Pd2HfAl
Forbidden gap: 0 eV

AlF3
Forbidden gap: 11.0 eV

Al0.8Ga0.2Sb
Forbidden gap: 1.49 eV

FeGa2.634Al0.366
Forbidden gap: 0.4 eV

YbAl3
Forbidden gap: 0 eV

Y3Sc2Al3O12
Forbidden gap: 6.0 eV

Sr3AlSb3
Forbidden gap: 0.7 eV

Al0.66In1.34Se3
Forbidden gap: 2.2 eV

KAl0.33Te1.67O6
Forbidden gap: 2.05 eV

Ti2AlN
Forbidden gap: 0 eV